Reported measurements

| formula | unit cell, lab-measured |
|---|---|
| LaFeO3 (Pnma, 50 K) | a = 5.563 Å, b = 7.842 Å, c = 5.546 Å, 12.10 Å³ per atom |
| Li2Si2O5 (Ccc2, 293 K) | a = 5.807 Å, b = 14.582 Å, c = 4.773 Å, 11.23 Å³ per atom |
| Cu2CdGeS4 (Pmn21, orthorhombic wurtzite-like) | a = 7.702 Å, b = 6.549 Å, c = 6.293 Å |
| C3H6O3N2 (P21/c, 100 K) | 9.67 Å³ per atom |